Forbidden gap
- Cu2V2O7: 2.2 eV
- LaNi4Cu: 0 eV
- NaHfCuS3: 1.5 eV
- PrCu2Si2: 0 eV
- SnCu5: 0 eV
- SrCuSF: 3.1 eV